Rb2Cd(SeO3)2 is a wide-gap material with a bandgap of 4.75 eV.

YVO4 possesses a bandgap of around 3.7 eV.

YbAlO3 has a bandgap of 5.0 eV.

The accepted value for the bandgap of YTaO4 is approximately 5.1 eV.

Bi2Fe4O9 is characterized by a bandgap of around 2.1 eV.

CeO2 is known to have a bandgap of approximately 3.2 eV.